Zn3Ta2O8 is a wide-gap material with a gap of about 4.5 eV.

TaAgSe2O7 has a gap of 3.55 eV.